Laboratory data

- Ti (P63/mmc, polycrystal): Unit-cell volume (two atoms) of hcp alpha-Ti saturated with Co at 670 degC and quenched, smaller than the 0.0355 nm3 of pure alpha-Ti in the same work. The dissolved Co was not analysed; the authors put it, from the phase diagram, at up to about 1.7 wt% (1.4 at%) near the 685 degC eutectoid: value (measured) 0.0352 nm3